What is the band gap of Ir2Sc? It has none, as it is a metal.

ScCuCa0.01O2 (E_g = 3.91 eV) is a wide-gap material.

Consider NaScTe2, which has a band gap of approximately 1.2 eV.

The band gap of Lu0.5Sc0.5FeO3 is 1.75 eV.